BiNa
Band gap: 0 eV

NaI
Band gap: 5.9 eV

Na2H3C3N3O4
Band gap: 5.06 eV

Cs2NaY0.997Ce0.003Br6
Band gap: 6.16 eV

NaNbO3
Band gap: 3.4 eV

NaTaO3
Band gap: 4.0 eV

NaAsSe2
Band gap: 1.87 eV

NaCu5S3
Band gap: 0.49 eV

Na2SrSnS4
Band gap: 3.12 eV

Na
Band gap: 0 eV